Take the forbidden gap of Ba3In2Ag2Se2O5 to be approximately 1.44 eV. The accepted value for the forbidden gap of Ba3In2O6 is 2.8 eV. Na2Nb4O11's forbidden gap is about 3.6 eV. It takes 2.5 eV to lift an electron across the forbidden gap of Pb2.2Sn0.8O4.